Table 7. Band gap of some solids
Material	E_g (eV)
Pb₂GeS₄	2.29
GeSnS₃	2.23
UFe₂Ge₂	0
Eu₂ZnGe₂S₆O	2.35
potassium dihydrogen phosphate (KH₂PO₄)	7.0
CH₆BF₄N₃	6.42